Table 9. Band gap of some solids
Material	E_g (eV)
RbBr	7.4
Rb	0
RbBiS₂	1.36
Rb₂TeCl₆	2.38
Rb₃Sb	1.0
RbHfCuSe₃	1.2
RbTaN₂	2.5
Rb₂MnP₂Se₆	2.41
RbTiPO₅	3.35
RbSn₂Br₅	3.08